E_g(Sr2FeNbO6) = 2.06 eV.

Sr2Ti0.6Mn0.4O4 possesses a band gap of about 1.8 eV.

SrY2S4 is a wide-gap material. Its band gap is approximately 3.1 eV.

The band gap of SrPd2Ge2 is 0 eV, as it is metallic.

SrCdSnS4 is a semiconductor. Its band gap is approximately 2.05 eV.

How wide is the band gap in SrLa2Ti3O10? It's around 3.14 eV.